What is the gap of CsTl0.9Cl3? It is 2.5 eV.

The gap of CuTlTe2 (0.9 eV) is narrower than that of CsTl0.84Cl3 (2.5 eV).

AgTlSe2 is a semiconductor. Its gap is about 0.72 eV.

Zr3Tl is a metallic conductor, and has no gap.

Tl2SnSe3 exhibits a gap of 1.3 eV.

Tl2S has a 1.2 eV gap.

PdTl2 is a metal, with no gap.

Tl3AsS4 has a wider gap (1.8 eV) than Tl2Hg3Se4 (1.57 eV).